Measured properties

[measured] Sr2Mn3As2O2 (I4/mmm, powder, for Mn, 4 K): ordered moment = 3.5 μB
[measured] Mn3(SeO3)3H2O (P-1, powder, triclinic selenite hydrate, for Mn, 2 K): ordered moment = 4.2 μB